| Crystal | Band gap (eV) |
|---|---|
| trimagnesium diphosphide | 1.6 |
| trimagnesium diantimonide (Mg3Sb2) | 0.82 |
| MgAl | 0 |
| Mg3Sb1.4Bi0.6 | 0.27 |
| Mg2In | 0 |
| magnesium molybdate (MgMoO4) | 4.97 |